Na₂ZnSn₂S₆'s bandgap is 2.71 eV. Consider Ge0.825Sn0.175, which has a bandgap of 0.38 eV.